{"formula": "K2NiF4 (I4/mmm, powder, 298 K)", "source": "experimental", "unit cell": "a = 4.01 Å, c = 13.087 Å"}
{"formula": "CdP2 (P43212)", "source": "experimental", "unit cell": "a = 5.277 Å, c = 19.753 Å"}
{"formula": "H6C5S4N6 (P-1, 298 K)", "source": "experimental", "unit cell": "12.37 Å³ per atom"}
{"formula": "K2IrBr6 (Fm-3m, powder, 200 K)", "source": "experimental", "unit cell": "a = 10.267 Å"}
{"formula": "C10H22MgN4O16P4 (P-1, 294 K)", "source": "experimental", "unit cell": "9.42 Å³ per atom"}
{"formula": "Cs2Sn3HgSe8 (P212121, 293 K)", "source": "experimental", "unit cell": "a = 7.92 Å, b = 12.666 Å, c = 18.538 Å, 33.20 Å³ per atom"}
{"formula": "CaMn4Cu3O12 (Im-3)", "source": "experimental", "unit cell": "a = 7.241 Å, 9.49 Å³ per atom"}
{"formula": "Rb2LiVO4 (Cmc21)", "source": "experimental", "unit cell": "a = 5.879 Å, b = 11.701 Å, c = 7.933 Å, 17.05 Å³ per atom"}
{"formula": "SnSe (Pnma, orthorhombic Pnma layered, Pnma setting, 295 K)", "source": "experimental", "unit cell": "a = 11.518 Å, b = 4.162 Å, c = 4.444 Å"}
{"formula": "C12H7Br4N (P21, 200 K)", "source": "experimental", "unit cell": "13.65 Å³ per atom"}
{"formula": "ThCuPO (P4/nmm)", "source": "experimental", "unit cell": "a = 3.894 Å"}
{"formula": "LaMnO3 (Pnma, powder, orthorhombic perovskite, Pbnm setting)", "source": "experimental", "unit cell": "a = 5.533 Å, b = 5.727 Å, c = 7.668 Å"}